Table 4. Band gap of some solids
Material	Eg (eV)
chromium arsenide (CrAs)	0
chromium tantalate	2.82
ZnCr2Se4	1.28
iron(II) chromite	2.5